Experimental results

composition & method & value [J per mol of (Mn,Fe)3C] \\
\hline
Mn3C (Pnma, 1273 K): Gibbs energy of formation at 1273 K of (Mn,Fe)3C cementite from fcc Mn, fcc Fe and graphite, at the Fe3C end (all Mn replaced by Fe), against -35,790 with no Fe; negative is stable, and the two carbides mix essentially ideally in between & experiment & -2760 \\